What is the bandgap of Cu4Al3? It has none, as it is a metal.

AgAlS2 is a wide-gap material whose bandgap is about 3.13 eV.

The bandgap of Yb2AlSi2 is 0 eV, as it is metallic.

Consider AlF3, which has a bandgap of 11.0 eV.

Ag0.65Bi0.45I2 ($E_g$ = 1.5 eV) is a semiconductor.

The conduction band of AgCrSe2 lies 0.5 eV above its valence band.

Ag2ZnGeS4 is known to have a bandgap of about 2.5 eV.

The bandgap is 2.5 eV in AgLa3GeS7, against 2.39 eV in KAgPSe3.

Ag8SnSe6 is a semiconductor whose bandgap is approximately 0.82 eV.